| Crystal | E_g (eV) |
|---|---|
| Bi2Ga4O9 | 2.75 |
| CuGaTe2 | 1.23 |
| CoGa2O4 | 3.55 |
| Mn2Ga | 0 |